With a band gap of around 2.42 eV, Li2CoSnS4 is a semiconductor.

The band gap in C16H22Br6F2N2Sn amounts to around 2.58 eV.

Consider SnIn4S8, which has a band gap of around 2.0 eV.

HgSn is a metal ($E_g$ = 0 eV).